Going from copper indium ditelluride to Cd0.95Mn0.05Te, the band gap rises from 0.95 eV to 1.66 eV.

Cd0.877Zn0.123Te possesses a band gap of 1.58 eV.

The conduction band of CsTe2O6 lies 1.36 eV above its valence band.

The band gap in CsAgTeS3 amounts to 2.4 eV.

For rubidium hexaiodotellurate, the band gap is approximately 1.43 eV.